Experimental results

formula, source, elastic constant C44 [GPa]
AlNi3 (Pm-3m), experimental, 125
"K3NaCr2O8 (P-3m1, 295 K)", experimental, 15.1
Fe1.048Ni2.952 (Fm-3m), experimental, 119.2
"SiO2 (P3221, 303 K)", experimental, 58.14
"Ag (Fm-3m, 300 K)", experimental, 46.12
ZnAg (Pm-3m), experimental, 54.8
"Mn2SiO4 (Pnma, 295 K)", experimental, 53.6
"URu2Si2 (I4/mmm, 20 K)", experimental, 101.8
Ta (Im-3m), experimental, 82.3
Ca4.85Ce0.02La0.02P3Si0.1O12F0.9Cl0.08 (P63/m), experimental, 41.5
"GaN (P63mc, wurtzite, 0 K)", experimental, 100.1
Mg2SiO4 (Fd-3m), experimental, 126
"InSb (F-43m, 0 K)", experimental, 31.32
Zn0.74Fe0.18Mg0.08Al1.99O4 (Fd-3m), experimental, 146